Mo6S8Tb has an energy gap of 0 eV. It is a metal. MoP2 has no energy gap: it is a metal.